Values from experiment

FeCl2 (R-3m) by measurement -> direction of the moments along c
NiBr2 (R-3m, by neutron diffraction) by measurement -> direction of the moments in the basal plane
CuCr2O4 (I41/amd, at 11 K, by neutron diffraction, on a powder) by measurement -> direction of the moments in the basal plane
NaMnAs (P4/nmm, at 4.2 K, by antiferromagnetic resonance, on a single crystal) by measurement -> direction of the moments along c
FePSe3 (R-3, by neutron diffraction) by measurement -> direction of the moments along c
CoCr2O4 (Fd-3m, the direction of the net moment and the cones' axis, by neutron diffraction) by measurement -> direction of the moments along [001]
Mn2Au (I4/mmm, at 295 K, by neutron diffraction, on a single crystal) by measurement -> direction of the moments in the basal plane
BaMn2As2 (I4/mmm, at 10 K, by neutron diffraction, on a powder) by measurement -> direction of the moments along c
HoN (Fm-3m, at a low temperature, by neutron diffraction) by measurement -> direction of the moments along [100]
CoH4(ClO)2 (C2/m) by measurement -> direction of the moments along the 8.5 Å axis
EuTe (Fm-3m) by measurement -> direction of the moments along ⟨112⟩ within the (111) planes
Fe3Pb4ClO8 (P4/mmm, at 10 K, by neutron diffraction, on a powder) by measurement -> direction of the moments in the basal plane
Nd2Mo2O7 (Fd-3m, of the Mo moments, with the Nd moments nearly along their local ⟨111⟩ axes, at 1.6 K, by neutron diffraction, on a single crystal, for Mo) by measurement -> direction of the moments nearly along [001]
InPdTb (P-62m, in a non-collinear structure, below 66 K, by neutron diffraction) by measurement -> direction of the moments in the basal plane
FeBr3 (R-3, at 4.8 K, by neutron diffraction, on a single crystal) by measurement -> direction of the moments along c